Table 3. Band gap of some solids
Material	Eg (eV)
Pb2Ge(SeO3)4	4.1
Pb3Nb2O8	2.72
V2PbO6	2.6
PbSb	0
strontium orthoplumbate (Sr2PbO4)	1.75
thallium lead triiodide	2.3